| Material | $E_g$ (eV) |
|---|---|
| ZnLa2Se4 | 1.86 |
| Rb2CdP2Se6 | 2.58 |
| GeS0.15Se0.85 | 1.21 |
| Na3CuSnSe4 | 2.07 |
| KTbSe4 | 1.65 |
| Cd0.45Mg0.55Se | 2.82 |